Zn3GaInS6 is characterized by a band gap of 3.26 eV. Trizinc diarsenide (Zn3As2) is a semiconductor with a band gap of 0.93 eV. MgZn5 is a metal (Eg = 0 eV). Zinc tin arsenide is known to have a band gap of 0.7 eV. Consider V2Zn3O8, which has a band gap of 2.96 eV. For Li2ZnGeS4, the band gap is 4.07 eV. Take the band gap of Mg0.27Zn0.73O to be about 3.92 eV. The valence and conduction bands of Zn0.11Cd0.89Se are separated by around 1.82 eV. Na2ZnSe2 is a semiconductor. Its band gap is 2.9 eV. KZn2BO3Br2 possesses a band gap of 5.93 eV.